Forbidden gap
- CePd2Ga: 0 eV
- CeN: 0 eV
- CeSF: 2.08 eV
- CePd2Al3: 0 eV
- CeSi2: 0 eV
- CeSbSe2O: 0.6 eV
- CeMg: 0 eV
- CeRu4P12: 0.08 eV
- CsCuCe2S6: 2.0 eV
- Ce2TeO2: 2.1 eV